Bandgap
- Ba0.42Sr0.58Si2: 1.17 eV
- Sr4V2(Se2O7)3: 2.66 eV
- Sr2YNbO6: 3.9 eV
- SrO: 5.8 eV